Hg2C2N2O (Pnma) was studied experimentally, and its unit cell equals a = 18.83 Å, b = 3.88 Å, c = 7.07 Å, 18.45 Å³ per atom.
RbInTe3O8 (P-1, 298 K) was studied experimentally, and its unit cell equals 17.27 Å³ per atom.
Cs2Pt3S4 (Fmmm) was studied experimentally, and its unit cell equals a = 6.39 Å, b = 10.86 Å, c = 13.6 Å, 26.22 Å³ per atom.
As measured, Na2Ta4O11 (R-3c, 293 K) is found to have a unit cell of a = 6.198 Å, c = 36.56 Å, 11.92 Å³ per atom.
C10H6F2N4 (P-1, 293 K) was studied experimentally, and its unit cell equals a = 5.217 Å, b = 8.701 Å, c = 11.145 Å.
BaLiBO3 (P21/c) was studied experimentally, and its unit cell equals 12.51 Å³ per atom.
As measured, Fe3Al (Fm-3m) is found to have a unit cell of a = 5.791 Å.
As measured, H12PdC6S3I2 (P212121, 296 K) is found to have a unit cell of a = 7.632 Å, b = 12.604 Å, c = 13.027 Å, 13.05 Å³ per atom.